Values from experiment

Task: give the experimental result for MnSnH16C4S3N4 (P21/c, 296 K).
Answer: unit cell 10.88 Å³ per atom

Task: give the experimental result for GdLaNi7 (P63/mmc, hexagonal 2H, Ce2Ni7-type).
Answer: unit cell a = 5.022 Å, c = 24.423 Å

Q: What unit cell has been measured for Rh3Se8 (R-3)?
A: a = 8.544 Å, c = 10.197 Å, 19.54 Å³ per atom.

Q: What unit cell has been measured for Pb0.16Sn0.74Mn0.10Te (Fm-3m)?
A: a = 6.31 Å.

Task: give the experimental result for K3Ta2S11 (P21/c, 170 K).
Answer: unit cell a = 7.583 Å, b = 8.711 Å, c = 24.421 Å

Task: give the experimental result for K2Re3S6 (C2/c).
Answer: unit cell 21.43 Å³ per atom

Q: What unit cell has been measured for Ba3(PO4)2 (R-3m, powder, trigonal, hexagonal setting)?
A: a = 5.611 Å, c = 21.023 Å.

Task: give the experimental result for EuAg2 (Imma).
Answer: unit cell a = 4.785 Å, b = 7.534 Å, c = 8.215 Å, 24.68 Å³ per atom

Q: What unit cell has been measured for ScOs2 (P63/mmc, powder, hexagonal Laves C14, MgZn2-type, 300 K)?
A: a = 5.179 Å, c = 8.484 Å.

Q: What unit cell has been measured for Ba2NaNb5O15 (Cmm2, powder, orthorhombic tungsten bronze, 298 K)?
A: a = 17.604 Å, b = 17.624 Å, c = 3.99 Å.

Q: What unit cell has been measured for Sr3Sn3Au8 (Pnnm, 273 K)?
A: a = 9.608 Å, b = 14.171 Å, c = 4.672 Å, 22.72 Å³ per atom.

Q: What unit cell has been measured for VNi3 (I4/mmm)?
A: a = 3.543 Å, c = 7.221 Å.

Q: What unit cell has been measured for Nb0.051Pt0.949 (Fm-3m)?
A: a = 3.928 Å.

Task: give the experimental result for Ce3WO6Cl3 (P63/m).
Answer: unit cell a = 9.343 Å, c = 5.391 Å

Task: give the experimental result for Sr2Al1.07Mn0.93O5 (Imma).
Answer: unit cell a = 5.436 Å, b = 15.623 Å, c = 5.607 Å

Task: give the experimental result for CaMgC2O6 (R-3).
Answer: unit cell a = 4.808 Å, c = 16.022 Å, 10.69 Å³ per atom